Cs₂HgSn₃Se₈ is known to have a gap of about 1.96 eV. The gap of CsPb2Cl0.93Br4.07 is 3.88 eV.